| Material | Forbidden gap (eV) |
|---|---|
| ZrSe3 | 1.1 |
| SnS0.3Se0.7 | 0.91 |
| Cu2HgSnSe4 | 0.17 |
| Cu2GeS1.2Se1.8 | 1.26 |
| Ga0.90In0.10Se | 1.92 |
| TiSe2 | 0.08 |